composition	formation enthalpy (measured) [kJ/mol]
CoSi2 (Fm-3m, powder, 298 K)	-99
Zr2Ni (I4/mcm, by direct synthesis calorimetry)	-94
InSb (F-43m, 298 K)	-31
PuGa6 (P4/nbm)	-238
HgSe (F-43m, 298 K)	-46
BaMg(CO3)2 (R-3m, powder, 298.15 K)	-2350
ScCo2 (Fd-3m, give or take 0.022, by direct synthesis calorimetry)	-98
RbUF6 (C2/m, 298.15 K)	-2720
PtAs2 (Pa-3, powder, 298 K)	-176
GeBi2Te4 (R-3m, powder, 298 K)	-150
Zr2Cu (I4/mmm, by calorimetry)	-33
NpBr4 (C2/m, 298.15 K)	-773